NaYbS2 has a wider band gap (2.7 eV) than NaZrCuS3 (1.4 eV).